## Ti (P63/mmc, 1148 K): Maximum solid solubility of Sc in hcp (alpha) Ti, reached at the eutectoid temperature of 875 °C, in weight percent Sc
Experimental results
value: 6.5 wt% Sc